| compound | unit cell, measured |
|---|---|
| CeCo2Ge2 (I4/mmm, powder, ThCr2Si2-type tetragonal, 300 K) | a = 4.09 Å, c = 10.23 Å |
| Na (Im-3m) | a = 4.282 Å, 39.26 Å³ per atom |
| Ba0.8Ca0.2TiO3 (P4mm, ceramic, tetragonal perovskite, 300 K) | a = 3.983 Å, c = 4.025 Å |
| KGa3 (I-4m2) | a = 6.278 Å, c = 14.799 Å |
| RbHo2Ag3Te5 (Cmcm, 295 K) | a = 4.517 Å, b = 16.096 Å, c = 18.256 Å |
| MnFeAlB2 (Cmmm, powder) | a = 2.929 Å, b = 11.025 Å, c = 2.905 Å |
| Al0.8Ga0.2PO4 (C2221) | a = 7.053 Å, b = 7.056 Å, c = 6.955 Å |
| Pd0.98Te0.93Sb0.09 (P63/mmc) | a = 4.141 Å, c = 5.654 Å |
| GaMo3 (Pm-3n, 30 K) | a = 4.939 Å, 15.06 Å³ per atom |
| Li2CoSnS4 (Pc, 296 K) | 21.15 Å³ per atom |
| Ag2Cu2O3 (I41/amd) | a = 5.898 Å, c = 10.714 Å |
| C7H6N2 (P21, 110 K) | 9.55 Å³ per atom |